Table 2. Band gap of some solids
Material	E_g (eV)
Hg3K	0
potassium fluoride	10.8
potassium bromide	7.4
K3WO3F3	4.3
K2ZnSe2	3.4
KGaGeSe4	2.32